Zn0.07Ga0.93N0.93O0.07 is a semiconductor whose band gap is 2.89 eV.

Ga₂Se₃ (sphalerite) is known to have a band gap of approximately 1.98 eV.

Going from GaNb₄S₈ to Mn₂Ga₂S₅, the band gap rises from 0.13 eV to 1.58 eV.